Band gap
- Cs2Tl2Cl6: 2.5 eV
- Cs2O: 2.0 eV
- CsIn0.33W1.67O6: 3.5 eV
- CsPbBr2.7Cl0.3: 2.36 eV
- CsInTe2: 2.16 eV
- Ti0.96Cu0.04O2: 3.06 eV